Table 2. Band gap of some solids
Material	E_g (eV)
KIO₃	4.02
KCeSiS₄	2.68
K₂EuSiSe₅	2.0
KInSnS₄	2.3
K0.8Ti1.73Li0.27O4	3.79
Na0.3K0.7Ag2PS4	2.89